When YbBiPt (F-43m, 290 K) is measured, the resistivity is 350 μΩ cm. Researchers measured CeB6 (Pm-3m, 295 K) and found that its resistivity is 27 μΩ cm. Researchers measured TaSiAs (P4/nmm, nanostructure, 255 nm, 300 K) and found that its resistivity is 154 μΩ cm. When PrNi2B2C (I4/mmm, in the basal plane, 295 K) is measured, the resistivity is 33 μΩ cm. Researchers measured HfZrTaNbC4 (Fm-3m, 295 K) and found that its resistivity is 81 μΩ cm. When MnP (Pnma, film, 100 nm, 295 K) is measured, the resistivity is 425 μΩ cm.